Going from Eu₄O₄Se₃ to ZnBi₂O₆, the band gap rises from 1.26 eV to 1.8 eV.

Nd₂O₃ has a wider band gap (4.6 eV) than PbSeO₃ (3.17 eV).

The conduction band of Pb₃MgNb₂O₉ lies 3.41 eV above its valence band.

Gd₂Ti₂S₂O₅ is a semiconductor whose band gap is about 1.88 eV.

Gd₃Sc₂Ga₃O₁₂ has a band gap of 6.4 eV.

For PbHg₃Ti₄O₁₂, the band gap is 2.12 eV.

K₂La₂Ti₃O₁₀ is a wide-gap material whose band gap is around 3.6 eV.

NiCr₂O₄ is a semiconductor with a band gap of 1.8 eV.